Some typical values of the bandgap are 3.4 eV for ZnPS3 and 1.8 eV for ZnBi2O6.